Band gap
- Ir6In32S21: 1.48 eV
- Ba3Ir4Ge16: 0 eV
- Ir2La: 0 eV
- SrIr2: 0 eV
- UIr2Zn20: 0 eV
- GeIrZr: 0 eV